Ga2GeSnSe6
Band gap: 1.98 eV

Ta5Ge3
Band gap: 0 eV

Y6Ge2.5S14
Band gap: 1.71 eV

Co2GeO4
Band gap: 3.16 eV